Consider Cu0.11Li0.89GaO2, which has a band gap of approximately 3.0 eV.

CsCuTeS3 (Eg = 2.15 eV) is a semiconductor.